ZnBi2O6 has a bandgap of 1.8 eV. Sr5Nb4O15 is a wide-gap material. Its bandgap is around 4.04 eV. The accepted value for the bandgap of AgBiSeO is about 0.95 eV. What is the bandgap of ScV0.1P0.9O4? It is about 4.24 eV.